Yttrium monobismuthide has a band gap of 0 eV. It is a metal.

Bi5O7I is a semiconductor. Its band gap is around 2.59 eV.